UPd2Al3 has a band gap of 0 eV. It is a metal.

YPd2B2C has a band gap of 0 eV. It is a metal.

CaPd2Bi2 is a metal, with no band gap.

SrPdGe3 is a metal, with no band gap.

The band gap of K2PdBr4 is 1.82 eV.

Ce2PdIn8 has a band gap of 0 eV. It is a metal.

AsPd5 has no band gap: it is a metal.

BiPd is a metal, with no band gap.

PdMn has no band gap: it is a metal.

What is the band gap of YPdBi? It is around 0.1 eV.